Cd2HfF8(H2O)6 (C2/c, 301 K) by measurement -> unit cell a = 11.44 Å, b = 8.2 Å, c = 12.77 Å
RbVPO5 (P212121, 296 K) by measurement -> unit cell a = 7.58 Å, b = 7.87 Å, c = 8.38 Å, 15.6 Å³ per atom
AlBiCl6 (P21/c) by measurement -> unit cell 29.8 Å³ per atom
TmTe (Fm-3m) by measurement -> unit cell a = 6.05 Å, 27.7 Å³ per atom
LaH3CSO7 (P43, 293 K) by measurement -> unit cell a = 7 Å, c = 11.82 Å, 11.1 Å³ per atom
DyPS4 (I41/acd) by measurement -> unit cell a = 10.73 Å, c = 19.11 Å, 22.9 Å³ per atom
C6H11O4N (C2, 292 K) by measurement -> unit cell 8.9 Å³ per atom
CoH8C5Br2N2O4 (P21/c, 150 K) by measurement -> unit cell 11.8 Å³ per atom
La2ZnRhO6 (P21/c, powder) by measurement -> unit cell a = 5.58 Å
Mn2.685Ni0.655Al10 (P63/mmc, 296 K) by measurement -> unit cell a = 7.6 Å, c = 7.82 Å
LiCoO2 (R-3m, powder) by measurement -> unit cell c = 14.01 Å
RbUF6 (C2/m, 100 K) by measurement -> unit cell b = 8.02 Å